Mercury(II) bromide iodide (HgIBr) is a semiconductor whose band gap is 2.7 eV.

For TlHgCl3, the band gap is 2.74 eV.